| Compound | Band gap (eV) |
|---|---|
| Rb₂Ba(MoO₄)₂ | 4.4 |
| rubidium | 0 |